| Crystal | Energy gap (eV) |
|---|---|
| Ti₃Sb | 0 |
| Hf0.3Ti0.7Se2 | 0.1 |